Dy3GaS6 is a semiconductor whose energy gap is 2.8 eV.

Take the energy gap of Fe1.4Ga0.6O3 to be around 2.46 eV.

For In0.91Ga0.09As, the energy gap is 0.47 eV.

For PtGa2, the energy gap is zero.